Forbidden gap
- cobalt sulfoantimonide (CoSbS): 0.69 eV
- lead sulphide (PbS): 0.41 eV
- Ag2SrGeS4: 1.73 eV
- AgLa3GeS7: 2.5 eV
- AgAsS2: 2.08 eV
- TlNi2S2: 0 eV
- Cs2CdGe3S8: 3.38 eV
- La3GaS5O: 2.3 eV
- Li6PS5Cl: 3.88 eV
- C20H6F12N2S2: 2.91 eV